composition	unit cell (measured)
LaFePO (P4/nmm, ceramic, tetragonal ZrCuSiAs-type)	a = 3.964 Å, c = 8.512 Å
LiBr0.6I0.4 (P63mc)	a = 4.315 Å, c = 6.917 Å
Au2TlP2 (Cmcm)	a = 3.241 Å, b = 11.361 Å, c = 11.222 Å
Nd2ScNbO7 (Fd-3m)	a = 10.534 Å
SnS0.8Se1.2 (P-3m1, CdI2-type layered)	a = 3.77 Å
BaZnF4 (Cmc21, 150 K)	a = 4.194 Å, b = 14.539 Å, c = 5.84 Å, 14.83 Å³ per atom
Ga3Te3I (Pnma)	a = 11.168 Å, b = 4.102 Å, c = 19.529 Å, 31.95 Å³ per atom
EuBrO (P4/nmm)	a = 3.924 Å, c = 8.015 Å, 20.57 Å³ per atom
NaAlH8N2F6 (Fm-3m, 295 K)	a = 8.345 Å, 8.07 Å³ per atom
PbClF (P4/nmm)	a = 4.106 Å, c = 7.226 Å, 20.31 Å³ per atom
H4C2N2O (Pca21, 173 K)	a = 16.63 Å, b = 3.668 Å, c = 10.053 Å, 8.52 Å³ per atom
KCrF3 (C2/m, powder, 10 K)	b = 8.587 Å
Al2CdS4 (I-4)	a = 5.564 Å, c = 10.32 Å, 22.82 Å³ per atom
C13H6FNO2 (P21/c, 295 K)	10.64 Å³ per atom
CsZn3As3H8O15 (P21/c, 120 K)	11.27 Å³ per atom
C4H8BaO7 (P-1, 100 K)	9.93 Å³ per atom
YMnO3 (Pnma, film, 24 nm, (001) face)	c = 5.257 Å
MnGaIr2 (Fm-3m)	a = 6.052 Å
Sr0.9La0.1FeO3 (Pm-3m)	a = 3.859 Å
Yb2Ni15B9 (Cmce, 293 K)	a = 15.925 Å, b = 11.59 Å, c = 11.232 Å, 9.97 Å³ per atom
Tm2Be2SiO7 (P-421m, powder, 295 K)	c = 4.728 Å
LiAlO2 (R-3m, powder)	a = 2.8 Å, c = 14.216 Å
CsLuS2 (P63/mmc)	c = 15.951 Å
Cs2Sb3P3O13 (P-1, 302 K)	17.13 Å³ per atom
Li2CoCl4 (Cmmm, powder, low temperature orthorhombic, 3.5 K)	a = 7.139 Å, b = 10.19 Å, c = 3.594 Å
K2PdC4N4 (P21/c)	20.44 Å³ per atom
Zr2Rh (I4/mcm)	a = 6.496 Å, c = 5.605 Å
Gd2GeB2O8 (Pbcn, 293 K)	a = 13.506 Å, b = 4.417 Å, c = 9.302 Å, 10.67 Å³ per atom
H4C5NClO2 (Pna21, 100 K)	a = 11.271 Å, b = 12.775 Å, c = 3.779 Å, 10.47 Å³ per atom
CsMnF4 (P4/n, 24.3 K)	a = 7.915 Å
ZnCu2PH7O9 (P21/c, 296 K)	9.18 Å³ per atom
MgGeO3 (R-3, powder, ilmenite, 40 K)	a = 4.932 Å, c = 13.723 Å